LaPdBi
Band gap: 0.05 eV

LaRu2Si2
Band gap: 0 eV